Laboratory data

composition, source, resistivity [μΩ cm]
"SrIrO3 (Pnma, polycrystal, 300 K)", measured, 1500
"PtSn4 (Ccce, orthorhombic PtSn4 type, 295 K)", measured, 42
"TmIn3 (Pm-3m, 300 K)", measured, 18.1
"AuGa2 (Fm-3m, 293 K)", measured, 12.9